LaMnPO
Band-gap energy: 1.0 eV

C24H66N6O3Bi3I17
Band-gap energy: 1.59 eV

BiYWO6
Band-gap energy: 2.71 eV

Sr2CaWO6
Band-gap energy: 3.6 eV

V2PO5
Band-gap energy: 0.48 eV

terbium dioxide
Band-gap energy: 2.0 eV

CaV2O4
Band-gap energy: 0.07 eV

Eu4O4Se3
Band-gap energy: 1.26 eV

Nd3WO6Cl3
Band-gap energy: 3.66 eV

RbZn2BO3Cl2
Band-gap energy: 6.26 eV